Hg has a band gap of 0 eV. It is a metal.

CsHgNCl₂O₃ is known to have a band gap of 3.1 eV.

The valence and conduction bands of HgTlS₂ are separated by about 1.28 eV.

KHgSb is a narrow-gap material whose band gap is 0.2 eV.

Hg₂Mg is a metal (Eg = 0 eV).

The valence and conduction bands of Li₂HgGeSe₄ are separated by 2.27 eV.

Eg(Cd0.2945Hg0.7055Te) = 0.22 eV.

The band gap in In1.6Ga0.4HgSe4 amounts to about 1.69 eV.

For Tl₂HgGeSe₄, Eg = 1.28 eV.

Cd0.2595Hg0.7405Te is a narrow-gap material whose band gap is around 0.16 eV.